LaCu2Si2 is metallic, so its band gap is 0 eV.

$E_g$(La0.92Bi1.08S3) = 0.98 eV.

Another example is LaWN3, with a band gap of 1.2 eV.

LaSF is characterized by a band gap of about 2.8 eV.